Ca6Sb0.94Bi1.06N2 is a semiconductor. Its band gap is 1.1 eV.

It takes about 2.15 eV to lift an electron across the band gap of CaCe2S4.

What is the band gap of Ca2Ge7O16? It is about 5.5 eV.

It takes about 4.91 eV to lift an electron across the band gap of calcium aluminum silicon nitride (CaAlSiN3).